RbCdCO3F is known to have a band gap of around 5.35 eV.

RbBiGeS4 and RbH3(SeO3)2 have band gaps of 2.23 and 4.84 eV, respectively.

RbPb2Br5 is a wide-gap material whose band gap is 3.51 eV.

RbCuZrS3 is a semiconductor with a band gap of 1.44 eV.

How wide is the band gap in rubidium germanium tribromide? It's 2.74 eV.